What is the forbidden gap of titanium trisulfide? It is 1.07 eV.

Consider K₂Hg₃Sn₂S₈, which has a forbidden gap of 2.4 eV.

For Cu₃LuS₃, Eg = 1.5 eV.

The forbidden gap in BaCeCuS₃ amounts to 1.8 eV.